LaCu5 is a metallic conductor, and has no bandgap. The bandgap in lanthanum(III) hydride amounts to approximately 1.87 eV. Co4La3Sn13 is a metallic conductor, and has no bandgap. La3Rh4Sn13 is a metal, with no bandgap. Another example is LaMg6Ga6S16, with a bandgap of about 3.0 eV. LaRhSi2 is a metal, with no bandgap. Krypton (Kr) (E_g = 11.61 eV) is an insulator. K2Zn3Se4's bandgap is 3.0 eV. K2TiCu2S4 is a semiconductor whose bandgap is 2.04 eV. K(NiSe)2 is a metal (E_g = 0 eV).